Band gap
- CuNbO3 (monoclinic): 2.0 eV
- Cu2CdGeS0.8Se3.2: 1.45 eV